| Compound | Gap (eV) |
|---|---|
| AgMnO2 | 1.43 |
| Zn0.12Mn0.88Ga2Se4 | 2.65 |